Ga0.832In0.168As0.134Sb0.866 and CsIn0.33W1.67O6 have band gaps of 0.56 and 3.5 eV, respectively.